The band gap is 0.33 eV for PbTe0.5Se0.35S0.15, 1.88 eV for lead selenohypodiphosphate, 4.23 eV for lead dibromide (PbBr2), 4.4 eV for lead(II) carbonate (PbCO3), 2.5 eV for Pb4SCl6, 1.48 eV for Pb3Se2Br2, 0.11 eV for Pb0.83Sn0.17Se, 4.25 eV for dilead molybdate (Pb2MoO5), 1.05 eV for PbSnS3 and 0.19 eV for Tl4PbTe3.